The valence and conduction bands of Ga2Se0.6Te2.4 are separated by 1.2 eV.

The conduction band of Hg₃Te₂Br₂ lies around 2.7 eV above its valence band.